BiSnSbO6
Band gap: 2.83 eV

Gd3Ga3Al2O12
Band gap: 5.96 eV

SbTaO4
Band gap: 3.7 eV

SrSi2O2N2
Band gap: 5.88 eV

Bi12TiO20
Band gap: 3.1 eV

Ba2ScSbO6
Band gap: 4.2 eV

NdO
Band gap: 0 eV

BaZnBO3F
Band gap: 5.56 eV

In(PO3)3
Band gap: 5.6 eV

CaMnGe2O6
Band gap: 3.44 eV